LaFe0.5Mo0.5O3 is known to have a bandgap of approximately 2.03 eV.

La5Rh4 is a metal, with no bandgap.

LaORuP is a metal, with no bandgap.

LaCuSb2 is a metallic conductor, and has no bandgap.